The forbidden gap of Li2SrGeS4 is 3.75 eV. The accepted value for the forbidden gap of strontium niobium oxynitride is approximately 1.8 eV. Strontium magnesium tungstate (Sr2MgWO6) is known to have a forbidden gap of 3.6 eV. Tristrontium aluminate's forbidden gap is about 6.3 eV.